- CaCuP (P63/mmc): unit cell (experimental) c = 7.8 Å
- Li0.9415Fe0.0333Nb1.005O3 (R3c): unit cell (experimental) a = 5.15 Å, c = 13.84 Å
- CeOI (P4/nmm, powder, tetragonal, 19.4 K): unit cell (experimental) a = 4.11 Å, c = 9.1 Å
- FeUO4 (Pbcn, powder): unit cell (experimental) c = 5.11 Å
- Cr0.088Pt0.912 (Fm-3m): unit cell (experimental) a = 3.9 Å
- CaMgV2O7 (P21/c): unit cell (experimental) 12.4 Å³ per atom
- MnTe2 (Pa-3): unit cell (experimental) a = 6.94 Å, 27.9 Å³ per atom
- YbOBr (P4/nmm, powder): unit cell (experimental) a = 3.78 Å